| Crystal | Bandgap (eV) |
|---|---|
| AgAsS2 | 2.08 |
| In0.99Ga0.01As | 0.41 |
| Hg3AsS4Br | 2.43 |
| Cd3As1.32P0.68 | 0.23 |
| Tl3AsS4 | 1.8 |
| NaAsSe2 | 1.87 |